The band gap in rubidium hexabromotellurate (Rb₂TeBr₆) amounts to approximately 2.19 eV. CsPbBr0.6Cl2.4 possesses a band gap of 2.79 eV. Rb₂SnBr₃Cl₃ is a wide-gap material with a band gap of 3.14 eV. Lanthanum tribromide has a 5.3 eV band gap. Sodium bromate has a wider band gap (4.85 eV) than Pb₂BO₃Br (3.33 eV).